{"formula": "LiAl(SiO3)2 (P6222)", "source": "measured", "unit cell": "a = 5.226 Å, c = 5.465 Å"}
{"formula": "LiV3Te2O12 (P-1, 120 K)", "source": "measured", "unit cell": "12.83 Å³ per atom"}
{"formula": "EuLaI4 (C2/c, 293 K)", "source": "measured", "unit cell": "c = 7.394 Å"}
{"formula": "NaSrSb (P-62m, 200 K)", "source": "measured", "unit cell": "a = 8.218 Å"}
{"formula": "Zr2SC (P63/mmc, powder)", "source": "measured", "unit cell": "a = 3.41 Å, c = 12.148 Å"}
{"formula": "Sr2ScFePO3 (P4/nmm)", "source": "measured", "unit cell": "c = 15.543 Å"}
{"formula": "InPO4 (Cmcm)", "source": "measured", "unit cell": "a = 5.308 Å, b = 7.851 Å, c = 6.767 Å, 11.75 Å³ per atom"}
{"formula": "C7N2Cl2F3 (P-1, 100 K)", "source": "measured", "unit cell": "13.59 Å³ per atom"}
{"formula": "U2CrN3 (Immm, powder)", "source": "measured", "unit cell": "a = 3.308 Å"}
{"formula": "C5H4O (P-1, 295 K)", "source": "measured", "unit cell": "9.27 Å³ per atom"}
{"formula": "La1.9Ba0.1CuO4 (Cmce, 91 K)", "source": "measured", "unit cell": "c = 5.377 Å"}
{"formula": "CdH8C4S4N6 (P-1, 293 K)", "source": "measured", "unit cell": "13.10 Å³ per atom"}
{"formula": "H12PbC4N2Cl4 (P21/c, 298 K)", "source": "measured", "unit cell": "12.45 Å³ per atom"}
{"formula": "C7H6ClNO4S (P-1, 298 K)", "source": "measured", "unit cell": "11.39 Å³ per atom"}
{"formula": "CaReH4ClO6 (Cmcm, 85 K)", "source": "measured", "unit cell": "a = 7.009 Å, b = 14.148 Å, c = 6.656 Å, 12.69 Å³ per atom"}
{"formula": "C18H12CoN2S2 (P21/c, 218 K)", "source": "measured", "unit cell": "10.12 Å³ per atom"}
{"formula": "SmScO3 (Pnma, orthorhombic perovskite, Pnma setting)", "source": "measured", "unit cell": "a = 5.759 Å, b = 7.963 Å, c = 5.528 Å"}
{"formula": "U2MoO8 (Pbam)", "source": "measured", "unit cell": "a = 6.734 Å, b = 23.24 Å, c = 4.115 Å, 14.64 Å³ per atom"}
{"formula": "BiCuSeO (P4/nmm, ceramic, tetragonal ZrCuSiAs type, 300 K)", "source": "measured", "unit cell": "a = 3.927 Å, c = 8.928 Å"}
{"formula": "C10H8F3NO (P-1, 273 K)", "source": "measured", "unit cell": "10.44 Å³ per atom"}
{"formula": "MnPH6NO5 (Pmn21, 21 K)", "source": "measured", "unit cell": "a = 5.714 Å, b = 8.825 Å, c = 4.876 Å, 8.78 Å³ per atom"}
{"formula": "EuSn2Au (Cmcm, powder)", "source": "measured", "unit cell": "a = 4.539 Å, b = 20.189 Å, c = 4.568 Å"}
{"formula": "Na2MgAlF7 (Imma, 133 K)", "source": "measured", "unit cell": "a = 7.05 Å, b = 9.979 Å, c = 7.297 Å, 11.67 Å³ per atom"}
{"formula": "DyNiC2 (Amm2, polycrystal, 295 K)", "source": "measured", "unit cell": "a = 3.571 Å"}
{"formula": "La3Nb2N6 (I4/mmm, 155 K)", "source": "measured", "unit cell": "a = 4.07 Å, c = 20.154 Å, 15.17 Å³ per atom"}
{"formula": "Nd2NiO4 (P42/ncm)", "source": "measured", "unit cell": "a = 5.48 Å, c = 12.057 Å, 12.93 Å³ per atom"}
{"formula": "C7H6N2S (P21/m, 294 K)", "source": "measured", "unit cell": "10.90 Å³ per atom"}
{"formula": "Bi14Rh3I9 (P-1, triclinic layered, kagome intermetallic layers with iodido-bismuthate chains)", "source": "measured", "unit cell": "a = 9.166 Å, b = 15.836 Å, c = 14.298 Å"}
{"formula": "In3Te3I (Pnma)", "source": "measured", "unit cell": "a = 11.641 Å, b = 4.302 Å, c = 19.974 Å, 35.72 Å³ per atom"}
{"formula": "Fe2.865Mn0.110O4 (Fd-3m)", "source": "measured", "unit cell": "a = 8.412 Å"}
{"formula": "CoH7C2PO8 (P21/c, 130 K)", "source": "measured", "unit cell": "8.55 Å³ per atom"}
{"formula": "Co1.82Fe0.18Si (Pnma, doped, orthorhombic Co2Si)", "source": "measured", "unit cell": "c = 7.102 Å"}